## Ag (Fm-3m): Fractional change of the fcc lattice parameter of silver per unit atomic fraction of Sb replacing Ag, (1/a)(da/dx), in the dilute solid solution; positive means the lattice expands
Experimental results
value: 0.146 per unit atomic fraction of Sb